Table 3. Band gap of some solids
Material	$E_g$ (eV)
Na2Te3Mo3O16	2.95
Na8Pb2(Ge2S6)2	2.43
NaInS2	2.3
Na4MgSi2Se6	2.85